The band gap of HoMo6Se8 is 0 eV, as it is metallic. Bi2Mo3O12 ($E_g$ = 2.88 eV) is a semiconductor. NiMoO4 (C2/m) has a band gap of about 2.2 eV. Y2Mo4O15 is a wide-gap material. Its band gap is 3.5 eV.